Measured properties

formula & method & value [mol% PbCl2] \\
\hline
AgCl (Fm-3m, 543 K): Solid solubility limit of PbCl2 in AgCl at 270 °C: the saturation concentration of Pb2+ on Ag sites (each compensated by a silver vacancy) in equilibrium with solid PbCl2 & experiment & 0.63 \\